NaAsSe2 has a wider band gap (1.87 eV) than RhAs2 (1.15 eV). How wide is the band gap in As0.72P0.28? It's around 0.17 eV. Ca6As1.01Sb0.99N2 possesses a band gap of approximately 1.5 eV. IrAsSb possesses a band gap of around 0.4 eV. With a band gap of 2.08 eV, MnAs3H4S6N is a semiconductor.